The conduction band of UO₂ lies 2.1 eV above its valence band. UIrSi₃ has a band gap of 0 eV. It is a metal. U₃Au₃Sn₄ is a metallic conductor, and has no band gap. UIr₂ is metallic, so its band gap is 0 eV. What is the band gap of InRh₂U₂? It has none, as it is a metal. UGe₂ has a band gap of 0 eV. It is a metal.